Take the energy gap of magnesium metagermanate to be 5.68 eV. Zn0.95Mg0.05O is a wide-gap material with an energy gap of about 3.26 eV.